Table 1. Band gap of some solids
Material	E_g (eV)
MgBr2	8.2
Cs2NaLu0.995Ce0.005Br6	6.46